Experimental results

Experiments find that IrMnSb (F-43m, powder) has a unit cell of a = 6.16 Å. Experiment gives Na3TaF8 (C2/c) a unit cell of a = 11.52 Å, b = 5.38 Å, c = 11.21 Å. Experiment gives Cr2MoO6 (P42/mnm, powder, 4 K) a unit cell of a = 4.59 Å, c = 8.81 Å. Experiments find that ZnFeGaO4 (Fd-3m) has a unit cell of a = 8.39 Å. Experiment gives C2H5O2N (P31, 153 K) a unit cell of a = 7.01 Å, c = 5.48 Å, 7.8 Å³ per atom. Experiments find that Co3Sn2S1.2Se0.8 (R-3m) has a unit cell of a = 5.4 Å, c = 13.44 Å. Experiments find that H5C3N5O (P21/c) has a unit cell of 9.5 Å³ per atom. Experiment gives Na0.7Li0.3La0.95Eu0.05MgWO6 (C2/m) a unit cell of a = 7.81 Å, b = 7.82 Å, c = 7.89 Å. Experiments find that Ho3TaO7 (Fm-3m, 295 K) has a unit cell of a = 5.26 Å. Experiments find that La2NiGe3 (P6/mmm) has a unit cell of a = 4.18 Å, c = 4.33 Å. Experiment gives BaNi2As2O8 (R-3, rhombohedral honeycomb layered, hexagonal setting) a unit cell of a = 4.94 Å, c = 23.43 Å. Experiments find that K6HgS4 (P63mc) has a unit cell of a = 9.98 Å, c = 7.64 Å, 30.0 Å³ per atom.